SmTe is a semiconductor. Its band gap is approximately 0.63 eV.

KMnCuTe2's band gap is approximately 0.95 eV.

What is the band gap of NdTe2? It is 0.48 eV.

With a band gap of about 3.8 eV, TeO2 is a wide-gap material.